OsZr
Energy gap: 0 eV

Zr2.86N3.52O0.48
Energy gap: 1.75 eV

W2Zr
Energy gap: 0 eV

BaHf0.45Zr0.55S3
Energy gap: 1.88 eV

ZrMo2
Energy gap: 0 eV

ZrNi2Al
Energy gap: 0 eV

BZO (BaZrO3)
Energy gap: 5.3 eV

zirconium (Zr)
Energy gap: 0 eV

RhZr
Energy gap: 0 eV

BaHf0.331Zr0.669S3
Energy gap: 1.88 eV